Ba3In2O5Cu2S0.5Se1.5 has a 1.44 eV band gap. How wide is the band gap in CsGdZnS3? It's around 3.7 eV. Another example is ZnS0.5Te0.5, with a band gap of about 2.36 eV. With a band gap of approximately 2.65 eV, dineodymium trisulfide is a semiconductor.